Germanium phosphide is a semiconductor with a band gap of about 0.9 eV. The band gap of cadmium diphosphide (CdP2) is 2.02 eV.